Values from experiment

composition	ordered moment (lab-measured) [μB]
Sr2CrWO6 (Fm-3m, powder, for W)	-0.33
YbMn2Sb2 (P-3m1, give or take 0.1, by neutron diffraction, for Mn)	3.6
HoVO3 (Pnma, for Ho, 6 K)	6.9
Nd2NaOsO6 (P21/c, at 4 K, by neutron diffraction, on a powder, for Nd)	1.6
VFeMoO7 (P-1, at 4 K, by neutron diffraction, for Fe)	4
Ca3MnNiO6 (R-3c, powder, for Ni)	1.4
NdMn4.5Fe1.5Ge6 (P6/mmm, for Mn, 30 K)	2.3
NdMnAsO (P4/nmm, powder, tetragonal ZrCuSiAs type, for Mn, 1.6 K)	3.72
Gd3Co0.95Ni1.05 (C2/m, for Gd, 5 K)	7.43
KMnF3 (Pnma, give or take 0.2, at 10 K, by neutron diffraction, on a powder, for Mn)	4.8
Fe3PO4O3 (R3m, powder, rhombohedral, for Fe)	4.14
NaMnSb (P4/nmm, powder, for Mn, 24 K)	4.08
YCrO3 (Pnma, at 12 K, by neutron diffraction, on a powder, for Cr)	2.45
MnNi (P4/mmm, for Mn)	4
YAlCo4 (P6/mmm, for Co, 2 K)	1
Ca3MnNiO6 (R-3c, powder, for Mn)	2.2
PrMnGe (P4/nmm, powder, for Mn, 280 K)	2.48
Ba3NbFe3Si2O14 (P321, at 1.5 K, by neutron diffraction, on a powder, for Fe)	4.04
Y2Ni7 (R-3m, polycrystal, for Ni, 4 K)	0.06
Ta2Co4O9 (P-3c1, for Co, 15 K)	2.74
Sr2TbIrO6 (P21/c, powder, for Tb, 2 K)	6.6
Ca2CoTeO6 (P21/c, powder, for Co, 2.2 K)	2.37
NiRuMnSn (Fm-3m, L2_1-type with Ni/Ru disorder on 4c/4d, for Mn, 1.5 K)	1.69
NdMn5FeGe6 (P6/mmm, for Nd, 30 K)	2.9
Cu2Te2Br2O5 (P-4, for Cu, 2 K)	0.395
Sr2CeIrO6 (P21/c, powder, for Ir, 4 K)	0.5